| Material | Eg (eV) |
|---|---|
| InSb2Se4Br | 1.35 |
| NaIn5S8 | 2.4 |
| Nd4InSbS9 | 2.12 |
| KInSnS4 | 2.3 |